compound	refractive index (experimental)
MgO2H2 (P-3m1, at 589 nm, along c)	1.58